Mn3.1Ge0.9 (I4/mmm, for Mn, 295 K) | experimental | ordered moment 1.8 μB